| composition | formation enthalpy [kJ/mol], experimental |
|---|---|
| FeUO4 (Pbcn, powder) | -1600 |
| Pb2Au (I4/mcm, 298 K) | -9.601 |